Some typical values of the band gap are 2.2 eV for CsTaN2, 4.0 eV for Y3Si5N9O, 1.6 eV for Zr3N4 (I-43d) and 2.3 eV for MgSnN2.